Values from experiment

Mg (P63/mmc): Decrease of the lattice constant c of hcp Mg per at.% of Al replacing Mg in solid solution (positive means that c shrinks); slope of an empirical linear relation, c = 4.672 A + slope x (100 - at.% Al) by measurement -> value 5.3864 10^-3 A per at.% Al